The forbidden gap in hafnium triselenide amounts to 1.02 eV. For Pd17Se15, the forbidden gap is zero. The valence and conduction bands of palladium diselenide are separated by about 0.4 eV. For Ag2BaGeSe4, the forbidden gap is 1.57 eV. The conduction band of SnZrSe3 lies 1.07 eV above its valence band. What is the forbidden gap of Gd1.05Sc0.95Se3? It is around 1.2 eV.